Cs2Au2Br6 has a 1.6 eV energy gap.

CsInTe2 and CsNbWO6 have energy gaps of 2.16 and 3.5 eV, respectively.

It takes 7.5 eV to lift an electron across the energy gap of cesium lithium yttrium chloride.

The energy gap of CsLi0.2W1.8O6 is around 3.5 eV.

Eg(caesium telluride (Cs2Te)) = 3.3 eV.

The energy gap of CsCdGdSe3 is around 2.6 eV.

The valence and conduction bands of CsMg0.25W1.75O6 are separated by 3.5 eV.

CsHgBr3 is known to have an energy gap of about 3.0 eV.

Take the energy gap of CsGaSe3 to be 2.17 eV.